TbCrO3 is a wide-gap material with an energy gap of 3.27 eV.

How wide is the energy gap in Tb4GaSbS9? It's 2.44 eV.